Table 9. Band gap of some solids
Material	Eg (eV)
Ca₂Sb₂O₇	4.02
Cu₃SbSe₃	0.95
EuAuSb	0
TlSbS₂	1.56
Sr₂Sb₂O₇	4.0
AgSb0.3Bi2.7S5	0.6
PbSb₂S₄	1.13
Ga0.2In0.8Sb	0.23
Sn₃Sb₂	0
Dy₄GaSbS₉	2.58